SrEr2S4 possesses a band gap of approximately 3.54 eV.

$E_g$(SrLa4Ti4O15) = 3.82 eV.

Take the band gap of strontium sulfide to be around 4.1 eV.

It takes 2.01 eV to lift an electron across the band gap of SrNb2V2O11.

For Sr2MnGe2OS6, $E_g$ = 3.2 eV.

Take the band gap of strontium monoaluminate (SrAl2O4) to be 6.5 eV.